For EuIr₄In₂Ge₄, the energy gap is approximately 0.26 eV.

Cu0.88Ga0.815Ge0.17S2's energy gap is around 2.15 eV.

AgGaGeS₄ possesses an energy gap of approximately 2.8 eV.

CeRhGe₃ is a metal (E_g = 0 eV).

Ge₂Zr is a metal (E_g = 0 eV).

GeSe₂ is a semiconductor. Its energy gap is approximately 2.5 eV.